With a gap of 2.05 eV, AgIn0.95Sn0.05O2 is a semiconductor. Ba2BiInS5 is a semiconductor with a gap of 1.55 eV.